The conduction band of LaBS3 lies 3.18 eV above its valence band.

Take the band gap of LaZnAsO to be 1.5 eV.

For AlLa, the band gap is zero.

For La2Sb, the band gap is zero.

La3Tl has no band gap: it is a metal.

For LaBe13, the band gap is zero.